Some typical values of the band gap are 6.0 eV for NaAl11O17 and 0 eV for AlNb2.